Measurements on CoFe2O4 (Fd-3m, powder) yield a unit cell of a = 8.371 Å.

By experiment, one obtains for Cu2HgGeS4 (I-42m, powder) a unit cell of a = 5.48 Å, c = 10.532 Å.

Measurements on InCuSe2 (I-42d) yield a unit cell of a = 5.785 Å, c = 11.596 Å, 24.26 Å³ per atom.

By experiment, one obtains for H30S2O21 (Cm) a unit cell of 8.76 Å³ per atom.

Measurements on RbMnF4 (P21/c, powder, 9.6 K) yield a unit cell of c = 7.787 Å.

Measurements on Tl2SnGe3O9 (P-3c1) yield a unit cell of a = 12.351 Å, c = 10.134 Å, 14.88 Å³ per atom.

Measurements on Tl2NiC4N4 (P21/c, 293 K) yield a unit cell of 18.55 Å³ per atom.

Measurements on C20H12Cl8Cu2F4N4 (P-1, 170 K) yield a unit cell of a = 7.431 Å, b = 8.779 Å, c = 10.589 Å.